| Crystal | Eg (eV) |
|---|---|
| Tl | 0 |
| TlTaS3 | 0.78 |
| Tl2Hg3S4 | 2.05 |
| Tl4SnSe4 | 1.5 |
| B4Rh4Tm | 0 |
| Tm2O3 | 5.4 |
| TmNiSb | 0.26 |
| TmV2BiO8 | 2.61 |
| CeTmS3 | 1.3 |
| TmTe | 0.3 |